| Crystal | $E_g$ (eV) |
|---|---|
| Cu2ZnSnS0.92Se3.08 | 1.19 |
| Cs2SnP2Se6 | 2.06 |